Band gap
- Ce₃Cl(SiS₄)₂: 2.77 eV
- Cs2SnCl5.6Br0.4: 3.87 eV